Values from experiment

Measurements on H11NF8 (P21/c) yield a unit cell of 9.36 Å³ per atom.

By experiment, one obtains for TbGe2Pt (Immm) a unit cell of a = 4.324 Å, b = 8.697 Å, c = 16.287 Å, 19.14 Å³ per atom.

Measurements on H10WC2S3N2O (P21/c, 293 K) yield a unit cell of 11.75 Å³ per atom.

By experiment, one obtains for BaTaS3 (P63/mmc) a unit cell of a = 6.846 Å, c = 5.744 Å.

Measurements on La3Te4 (I-43d, powder, cubic Th3P4 type, 300 K) yield a unit cell of a = 9.626 Å.

By experiment, one obtains for PbGa6Te10 (P3221, powder, filled beta-Mn type, SnAl6Te10 type, 295 K) a unit cell of a = 14.478 Å, c = 17.741 Å.

By experiment, one obtains for Ca0.86Sr0.14CuO2 (P4/mmm) a unit cell of a = 3.861 Å, c = 3.2 Å.

Measurements on LaAu2Bi (P63/mmc, hexagonal P63/mmc, 296 K) yield a unit cell of a = 4.906 Å, c = 9.421 Å.

By experiment, one obtains for Ag2S (P21/c, polycrystal) a unit cell of a = 4.226 Å, b = 6.928 Å, c = 8.283 Å.

By experiment, one obtains for CaMg3C4O12 (R32) a unit cell of a = 9.503 Å, c = 7.821 Å, 10.19 Å³ per atom.

By experiment, one obtains for Na3P6N11 (P213) a unit cell of a = 10.112 Å, 12.92 Å³ per atom.

Measurements on C22H25Br2NO2S2Si (P-1, 293 K) yield a unit cell of 11.69 Å³ per atom.

By experiment, one obtains for ErTl3 (Pm-3m) a unit cell of a = 4.661 Å, 25.32 Å³ per atom.

Measurements on CaAs4Rh6 (P-6m2) yield a unit cell of a = 7.201 Å, c = 3.755 Å, 15.33 Å³ per atom.

Measurements on Na2Cu2TeO6 (C2/m, powder, 295 K) yield a unit cell of a = 5.702 Å, b = 8.657 Å, c = 5.939 Å.

Measurements on ZrO2 (P42/nmc) yield a unit cell of a = 3.592 Å, c = 5.179 Å, 11.13 Å³ per atom.